Fe2SiSe4
Gap: 0.66 eV

K3Ta3Si2O13
Gap: 4.1 eV

Y3Si5N9O
Gap: 4.0 eV

Ba0.35Sr0.65Si2
Gap: 1.15 eV